Measured properties

TiFe2Al (Fm-3m) | measured | unit cell a = 5.879 Å
NdP5O14 (P21/c, 120 K) | measured | unit cell 12.80 Å³ per atom
PN9S (P21/c, 150 K) | measured | unit cell 16.36 Å³ per atom
Mg0.7Fe0.3O (Fm-3m, rocksalt, 298 K) | measured | unit cell a = 4.254 Å
Sr5V3ClO12 (P63/m) | measured | unit cell a = 10.207 Å, c = 7.307 Å, 15.70 Å³ per atom
PbI2 (P63mc) | measured | unit cell a = 4.557 Å, c = 13.958 Å, 41.84 Å³ per atom
Nd4MgOs (F-43m, powder) | measured | unit cell a = 14.024 Å
GdMnSbO (P4/nmm, powder, 293 K) | measured | unit cell c = 9.421 Å